For KBiFe₂O₅, the energy gap is 1.6 eV.

The energy gap in BiCuOS0.5Se0.5 amounts to around 0.89 eV.

Bi₂TeSe₂ is a narrow-gap material. Its energy gap is 0.25 eV.

Bismuth tellurium chloride exhibits an energy gap of 0.7 eV.